K₂BaP₂S₆
Energy gap: 4.1 eV

cobalt triphosphide (CoP₃)
Energy gap: 0.43 eV

Si₄P₄Ru
Energy gap: 1.9 eV

FePSe₃
Energy gap: 1.3 eV